compound	value (experimental) [at.% Ag]
SiPd (Pnma): Ag content of the alloy at which PdSi is fully decomposed into Si and Ag-bearing Pd2Si; added Ag destabilises PdSi, the decomposed amount rising linearly with Ag from 0 to 6 at.%	10